ZrSSe's band gap is 1.46 eV. KSb₅S₈ is a semiconductor with a band gap of approximately 1.82 eV. How wide is the band gap in Li₂CoSn₃S₈? It's around 1.36 eV. It takes approximately 2.34 eV to lift an electron across the band gap of BaBiBS₄.